Eg(lithium iron(III) pyrophosphate (LiFeP2O7)) = 2.58 eV. BaNb2P2O11 possesses a bandgap of approximately 3.55 eV. Going from LaGdCuO4 to BaZr0.84Fe0.16O3, the bandgap rises from 1.8 eV to 3.0 eV.